Measured properties

- Si (Fd-3m): Electron g-factor (moment = g/2 Bohr magnetons for spin 1/2) of the isolated neutral interstitial (not substitutional) lithium donor in silicon under uniaxial stress, field perpendicular to the [100] tetragonal axis of its g-tensor; dilute limit: value (experimental) 1.9987 dimensionless (g-factor)